SrCdSiS₄
Forbidden gap: 3.61 eV

ReSi₂
Forbidden gap: 0.13 eV

LaN₅Si₃
Forbidden gap: 4.5 eV

Ba₂Si₅N₈
Forbidden gap: 4.43 eV

Si₃(BiO₃)₄
Forbidden gap: 4.35 eV

SrAlSiH
Forbidden gap: 0.63 eV